| compound | value [dimensionless (g-factor)], measured |
|---|---|
| Si (Fd-3m): Electron g-factor (moment = g/2 Bohr magnetons for spin 1/2) of the dilute neutral lithium donor in silicon, field perpendicular to the <100> axis of its g-tensor, +/-0.00015. The Li donor is interstitial, not substitutional; the smaller principal value was assumed to be the perpendicular one | 1.9991 |